Q: What bulk modulus has been measured for BaS (Fm-3m)?
A: 55.1 GPa.

Task: give the experimental result for ZrN (Fm-3m).
Answer: bulk modulus 248 GPa